Band gap
- YInO₃: 3.8 eV
- Cd₂BiVO₆: 2.78 eV
- Ba₂In₂O₅: 2.94 eV
- SrHfO₃: 6.1 eV
- Ba₂GdSbO₆: 4.46 eV
- LiNiO₂: 0.4 eV